MgMo6S8 is a metallic conductor, and has no band gap. Cd0.56Mg0.44Se is a semiconductor with a band gap of 2.7 eV. The band gap is 4.2 eV in MgNb2O6, against 3.5 eV in MgTe. With a band gap of around 1.8 eV, MgBi2O6 is a semiconductor. Zn0.95Mg0.05O's band gap is 3.26 eV.